Energy gap
- CdCl2: 6.4 eV
- Cs5Cu3Cl6I2: 3.74 eV
- PbCl2: 4.88 eV
- Gd3WO6Cl3: 3.65 eV